Cu2ZnSnSe4 has a bandgap of approximately 1.0 eV. The bandgap of Cu2MgSiS4 is around 3.2 eV. Take the bandgap of BaSr2Sc2Cu2S2O5 to be 3.21 eV. The bandgap of CuS2 is 0 eV, as it is metallic. Ba3In2O5Cu2S1.5Se0.5 is a semiconductor whose bandgap is approximately 1.65 eV. The valence and conduction bands of BaCuSF are separated by about 3.2 eV. E_g(Cu3SbSe3) = 0.95 eV. The bandgap of BaGdCuSe3 is around 1.96 eV. E_g(Cu7GeSe5I) = 1.37 eV. The conduction band of Cu2SiS3 lies approximately 2.56 eV above its valence band.